Table 7. Forbidden gap of some solids
Material	E_g (eV)
CeRhSi3	0
trichromium silicide (Cr3Si)	0
Cu2.07Zn1.06Ge0.86Si0.10Se4	1.36
NaAlSi	0
Ge0.8Si0.2	0.86
CeAu2Si2	0